The gap of Na2Cr3As3 is 0 eV, as it is metallic. Another example is Cs2NaScI6, with a gap of around 3.1 eV. Na2CaV4O12 is a semiconductor with a gap of 2.92 eV. The valence and conduction bands of Na2SrSiS4 are separated by approximately 3.87 eV. Sodium iodide ($E_g$ = 5.9 eV) is an insulator. The gap of Na2FeH4C5(N2O)3 is approximately 2.45 eV.